Rb3Cu8S6
Bandgap: 0 eV

Ba3Fe2O5Cu2S2
Bandgap: 1.03 eV

CsCu5S3
Bandgap: 1.41 eV

Cu3TaS4
Bandgap: 2.75 eV

Cu2FeSnS4
Bandgap: 1.5 eV

NdCuO2
Bandgap: 3.14 eV